The valence and conduction bands of Cu2ZnSnS0.92Se3.08 are separated by about 1.19 eV. For ZnDy₂S₄, Eg = 3.1 eV.